Band-gap energy
- Zr0.2Ti0.8S3: 1.19 eV
- calcium bismuth titanate (CaBi4Ti4O15): 3.36 eV
- OsTi: 0 eV
- barium titanium selenide (BaTiSe3): 0.2 eV
- zirconium titanate (ZrTiO4): 3.65 eV
- Tl3SbS3: 1.8 eV
- thallium monobromide: 2.68 eV
- Tl2GeS3: 2.3 eV
- TlHgCl3: 2.74 eV
- Tl4GeSe4: 1.6 eV